The band gap is 2.31 eV for AsI₃(S₈)₃, 1.86 eV for Ba₂ThCu₂S₅, 0.24 eV for PuS, 1.88 eV for BiSBr, 1.73 eV for HfS1.66Se0.34, 3.1 eV for BS, 1.05 eV for PbSnS₂, 1.71 eV for SnS1.25Se0.75, 2.56 eV for Cu₂SiS₃ and 2.14 eV for HgEuSnS₄.